Cs2Sn0.5Ti0.5Br6
Band gap: 1.82 eV

BiOBr0.875I0.125
Band gap: 2.0 eV

CsCuBr3
Band gap: 1.8 eV

LaOBr
Band gap: 5.35 eV